compound, source, band gap [eV]
"KV3O8 (P21/m, powder, diffuse reflectance)", measured, 1.9